## Cu2O (Pn-3m, cuprite, cubic Pn-3m, Cu K-edge RIXS, 300 K)
Experimental results
optical gap: 2.0 eV

## LaH3 (Fm-3m, film, 300 nm, fit of the optical transmission edge)
Experimental results
optical gap: 1.87 eV

## Tl2Mn2O7 (Fd-3m, polycrystal, interband onset of optical conductivity, 295 K)
Experimental results
optical gap: 1.6 eV

## MoSe2 (P-6m2, film, 1 layer, micro-photoluminescence, 300 K)
Experimental results
optical gap: 1.57 eV